Band gap
- Pr₂Rh₃Ge₅: 0 eV
- YbCu₂Ge₂: 0 eV
- V₃Ge: 0 eV
- Ge(BiTe₂)₂: 0.2 eV
- CuGe₂Hf: 0 eV
- CuY₃GeS₇: 2.12 eV